| Material | Eg (eV) |
|---|---|
| CrSb₂ | 0.16 |
| MnCr₂O₄ | 2.5 |